For CeInPt₄, the gap is zero. Ce₂RhIn₈ is a metal, with no gap. InBO₃ is an insulator. Its gap is 5.3 eV. In₃Sn is metallic, so its gap is 0 eV. La₃In is a metal, with no gap. GaInP₂ is characterized by a gap of 1.9 eV. CuIn₅Se₈ possesses a gap of 1.32 eV. CuIn2Se3.5 is a semiconductor whose gap is around 1.22 eV. The conduction band of Cu0.68Ag0.3InTe2 lies around 0.9 eV above its valence band. Another example is AgInSe₂, with a gap of around 1.23 eV.